Reported measurements

CsNpAgS3 (Cmcm, 100 K) by measurement -> unit cell c = 10.442 Å